TlMo6O17 is a metal ($E_g$ = 0 eV).

For Sr0.95La0.05TiO3, the band gap is around 3.02 eV.

BaIrO3 has a band gap of 0.15 eV.

How wide is the band gap in Sr2NiTeO6? It's 3.71 eV.

Another example is Eu2MnGe2S6O, with a band gap of 2.34 eV.

Y2O2S is a wide-gap material with a band gap of 4.7 eV.